Table 5. Band gap of some solids
Material	E_g (eV)
Hg(CNO)2	4.4
Hg2Mg	0